The bandgap is 5.2 eV for PbClF, 2.72 eV for CsPbBr1.5Cl1.5, 1.87 eV for Cd2P3Cl, 3.51 eV for Cs2SnCl2.57Br3.43, 3.74 eV for Cs5Cu3Cl6I2 and 2.83 eV for Cs3Sb0.96Bi1.04Cl9.